Some typical values of the band gap are 0.65 eV for In4Se3, 3.17 eV for Na2In2GeS6, 2.62 eV for Y2InSbO7, 1.4 eV for Ba2BiInSe5, 0 eV for CeCoIn5, 2.2 eV for Al0.66In1.34Se3, 0.25 eV for SrIr4In2Ge4, 2.48 eV for NaInS0.5Se1.5, 1.92 eV for Ga0.90In0.10Se and 2.0 eV for HgIn2S4.